Consider dialuminum triselenide, which has a bandgap of approximately 3.1 eV. It takes 2.57 eV to lift an electron across the bandgap of Ba2AlSbS5. Another example is strontium monoaluminate (SrAl2O4), with a bandgap of 6.5 eV. What is the bandgap of AlBMo? It has none, as it is a metal. For PrTi2Al20, the bandgap is zero. Al0.25Ga0.25In0.5P ($E_g$ = 2.25 eV) is a semiconductor.